Ca4Bi6O13 possesses a band gap of 2.82 eV. The band gap in Bi4B2O9 amounts to approximately 3.02 eV. BaBiSe3 and CBTi (CaBi4Ti4O15) have band gaps of 0.9 and 3.36 eV, respectively. Ba2As1.25Bi0.75Se5 is a semiconductor with a band gap of 1.37 eV. The accepted value for the band gap of bismuth tetratitanate (Bi2Ti4O11) is about 3.24 eV.